Pb2WO5 (C2/m) has a 3.9 eV bandgap.

Consider PbO2, which has a bandgap of around 1.7 eV.

Take the bandgap of Pb4SCl6 to be approximately 2.5 eV.

AuPb3 has no bandgap: it is a metal.

The conduction band of PbGa4S7 lies approximately 3.08 eV above its valence band.

The valence and conduction bands of RbPb2Nb3O10 are separated by about 2.6 eV.

Consider PbSb2S4, which has a bandgap of approximately 1.13 eV.

Take the bandgap of CuPb13Sb7S24 to be 1.44 eV.

The bandgap in Pb3.0SBr2.6I1.5 amounts to around 2.33 eV.

$E_g$(Pb7Bi4Se13) = 0.29 eV.